Laboratory data

Tm2CoMnO6 (P21/c, powder, 295 K) | experimental | unit cell a = 5.19 Å, b = 5.55 Å
Al2.7FeSi2.3 (Pbcn) | experimental | unit cell b = 6.06 Å
KMnCuSe2 (I4/mmm) | experimental | unit cell c = 13.89 Å
V2ZnO6 (C2) | experimental | unit cell 11.1 Å³ per atom
C8H8Br2CoN2S2 (C2/c, 293 K) | experimental | unit cell 13.5 Å³ per atom
UCuPO (P4/nmm, 153 K) | experimental | unit cell a = 3.78 Å
AsCS3BrNF6 (P-1, 198 K) | experimental | unit cell 17.5 Å³ per atom
Ba3CeRu2O9 (P63/mmc) | experimental | unit cell a = 5.87 Å, c = 14.59 Å, 14.5 Å³ per atom
NaScO2 (Fm-3m) | experimental | unit cell a = 4.53 Å
TaMnGa (P63/mmc) | experimental | unit cell a = 4.98 Å
SmMn2Ge1.4Si0.6 (I4/mmm) | experimental | unit cell a = 4.03 Å, c = 10.75 Å
C6H6BrN (P21/m, 120 K) | experimental | unit cell a = 6.19 Å, b = 6.61 Å, c = 7.83 Å
Mn2FeSbO6 (P21/c, polycrystal, 295 K) | experimental | unit cell a = 5.25 Å, b = 5.4 Å
CdI2 (P63mc) | experimental | unit cell a = 4.24 Å, c = 54.68 Å, 35.5 Å³ per atom
SmSnPt (Pnma, powder) | experimental | unit cell a = 7.32 Å, b = 4.59 Å, c = 8.01 Å
C2H5O2N (P21/c, 301 K) | experimental | unit cell 7.7 Å³ per atom